TbO2's band gap is approximately 2.0 eV. BaLa2ZnO5 exhibits a band gap of 4.7 eV. The band gap in NdVO4 (zircon) amounts to approximately 3.72 eV. Ca5(PO4)2(SiO4)'s band gap is about 5.16 eV. Ho4O4Se3 is a semiconductor whose band gap is around 1.34 eV. Consider Pb3Nb2O8, which has a band gap of around 2.72 eV. How wide is the band gap in ErV2BiO8? It's 2.63 eV. For WO3, E_g = 2.7 eV. What is the band gap of Ba3In2O5Cu2S1.5Se0.5? It is about 1.65 eV. Be2SiO4 has a 8.5 eV band gap.